Experimental results

Researchers measured Cr (Im-3m, give or take 0.2, from 296 to 2,049 K, by positron annihilation) and found that its vacancy formation energy is 2 eV.